CePt₃B has a band gap of 0 eV. It is a metal. LaPt₃P is metallic, so its band gap is 0 eV. PtZr has a band gap of 0 eV. It is a metal. What is the band gap of Mo₃Pt? It has none, as it is a metal.